Laboratory data

## Ca2Nb2O7 (P21)
Experimental results
melting point: 1848 K

## Zr (Im-3m)
Experimental results
melting point: 2128 K

## BaAl4 (I4/mmm)
Experimental results
melting point: 1377 K

## YS (Fm-3m)
Experimental results
melting point: 2333 K

## Lu2S3 (R-3c, polycrystal)
Experimental results
melting point: 2028 K

## NaClO3 (P213)
Experimental results
melting point: 535 K

## Cl3OP (Pna21)
Experimental results
melting point: 274 K

## WB2 (P63/mmc)
Experimental results
melting point: 2673 K

## GdCl3 (P63/m)
Experimental results
melting point: 875 K

## KSCN (I4/mcm)
Experimental results
melting point: 448 K

## C6H11F6N2Sb (P21/c)
Experimental results
melting point: 283 K

## C8H10 (P21/c)
Experimental results
melting point: 178.1 K

## Li2SiO3 (Cmc21)
Experimental results
melting point: 1474 K

## BiTeI (P3m1)
Experimental results
melting point: 828 K

## Cu4Si2NiS7 (C2, polycrystal)
Experimental results
melting point: 1227 K

## C27H20OSe2 (P-1)
Experimental results
melting point: 495 K

## BrF3 (Cmc21)
Experimental results
melting point: 282 K

## Hf (Im-3m)
Experimental results
melting point: 2506 K

## BaTiO3 (P63/mmc)
Experimental results
melting point: 1898 K

## Zn(ReO4)2 (P-3)
Experimental results
melting point: 974 K

## UO2 (Fm-3m)
Experimental results
melting point: 3147 K

## CsBr (Pm-3m)
Experimental results
melting point: 908 K

## YPO4 (I41/amd)
Experimental results
melting point: 2268 K

## LaNi5 (P6/mmm)
Experimental results
melting point: 1588 K